Table 1. Band gap of some solids
Material	Eg (eV)
MgCu2	0
Cs3Cu2I5	3.8